BiSBr
Band gap: 1.88 eV

Cs2SnCl4.25Br1.75
Band gap: 3.77 eV

Rb2SnBr5.5I0.5
Band gap: 2.29 eV

Cs2SnCl2.97Br3.03
Band gap: 3.59 eV

CsSn0.28Ge0.72Br3
Band gap: 2.3 eV

TiOBr
Band gap: 1.65 eV